Band gap
- ZnAg: 0 eV
- Zr2Al: 0 eV
- RbCuZrSe3: 0.95 eV
- Li0.02Mg0.99Zr0.99N2: 2.0 eV